| Material | Band gap (eV) |
|---|---|
| La0.92Bi1.08S3 | 0.98 |
| Li₂Mg₂Ge₂S₆ | 3.18 |
| ZnTm₂S₄ | 3.6 |
| PbSb₂S₄ | 1.13 |
| Rb₄GeP₄S₁₂ | 3.0 |
| Tl₂Sn₂S₅ | 1.17 |